As measured, Nb0.85Hf0.15 (Im-3m, calorimetric) is found to have a Debye temperature of 239.5 K.
As measured, Nb3Al (Pm-3n, calorimetric) is found to have a Debye temperature of 272 K.
As measured, Nb0.3Ta0.7 (Im-3m, calorimetric) is found to have a Debye temperature of 260 K.
As measured, SrNi2Ge2 (I4/mmm, ceramic, ThCr2Si2-type body-centered tetragonal, calorimetric) is found to have a Debye temperature of 274 K.
As measured, FeSn (P6/mmm, calorimetric) is found to have a Debye temperature of 311 K.
LaAl2 (Fd-3m, calorimetric) was studied experimentally, and its Debye temperature equals 352 K.
As measured, Re7Zr3 (P63/mmc, hexagonal C14 Laves phase, calorimetric) is found to have a Debye temperature of 240 K.
As measured, Rb (Im-3m) is found to have a Debye temperature of 56.5 K.